BaSF is characterized by a band gap of around 2.7 eV.

What is the band gap of InTlSnS₄? It is 1.8 eV.